Measured properties

CuInSe2 (I-42d, polycrystal, 295 K) | measured | Poisson's ratio 0.35